What is the forbidden gap of CeC₂? It has none, as it is a metal. ScC has a forbidden gap of 0 eV. It is a metal. CFe₂Si₂Y₂ is a metallic conductor, and has no forbidden gap. C₂₆H₁₆ is a semiconductor. Its forbidden gap is 1.4 eV. The forbidden gap is 4.4 eV in PbCO₃, against 3.2 eV in CoC₂(SN)₂. Rb₂PdC₂ ($E_g$ = 2.77 eV) is a semiconductor. BaC₆ is metallic, so its forbidden gap is 0 eV. Ti₂GeC has no forbidden gap: it is a metal. Hf₂InC is a metallic conductor, and has no forbidden gap.